Lanthanum antimonide is a metal (Eg = 0 eV). La2IOs2 is a metal, with no bandgap. La4Se3O4 has a 1.89 eV bandgap. The accepted value for the bandgap of Ba2LaBiO6 is around 1.6 eV. Consider CsZnLaTe3, which has a bandgap of 2.12 eV. What is the bandgap of LaORuP? It has none, as it is a metal.